Measured properties

Experiment gives GdCo5 (P6/mmm) a saturation moment per atom of 0.2 μB.